PdSe (E_g = 0.2 eV) is a narrow-gap material.

NaAsSe2 is a semiconductor. Its band gap is 1.87 eV.

Consider SnS0.83Se1.17, which has a band gap of approximately 1.53 eV.

GaNb4Se8 possesses a band gap of approximately 0.12 eV.